CuAlBr₂Cl₂ is a wide-gap material whose band gap is 4.39 eV. Gd₂CCl₂ is known to have a band gap of approximately 0.39 eV. La₅As₂S₉Cl₃ is known to have a band gap of around 2.87 eV. Cs2SnCl2.97Br3.03 (E_g = 3.59 eV) is a wide-gap material. The band gap of nickel dichloride is 4.7 eV. How wide is the band gap in Cs₂KBiCl₆? It's around 3.35 eV.